The valence and conduction bands of Pb0.1Cd0.9I2 are separated by about 2.96 eV.

Another example is PbTb2Te4, with a band gap of about 0.49 eV.

Ca2Pb's band gap is about 0.46 eV.

Another example is Ca2PbO4, with a band gap of 2.94 eV.

Pb2P2S6 is a semiconductor with a band gap of approximately 2.57 eV.

The accepted value for the band gap of CsPbBr2.7Cl0.3 is approximately 2.36 eV.

Pb2Se2O7 possesses a band gap of about 3.49 eV.

The accepted value for the band gap of Sr0.25Pb1.75GeSe4 is around 1.45 eV.

Consider Pb2Nb2Se4O15, which has a band gap of 3.15 eV.

The band gap of PbS is 0.41 eV.